For holmium bismuthide, the band gap is zero. The accepted value for the band gap of RbHgSbSe3 is 1.75 eV. CdHgC4(SN)4 exhibits a band gap of 3.27 eV. For HgTlS2, the band gap is approximately 1.28 eV. The band gap of Hg2GeSe4 is 1.17 eV. It takes about 0.14 eV to lift an electron across the band gap of KHgAs. What is the band gap of Hg2Cl2? It is 3.5 eV. The band gap of HgSn is 0 eV, as it is metallic. With a band gap of 4.4 eV, corrosive sublimate is a wide-gap material. Cd0.2595Hg0.7405Te exhibits a band gap of around 0.16 eV.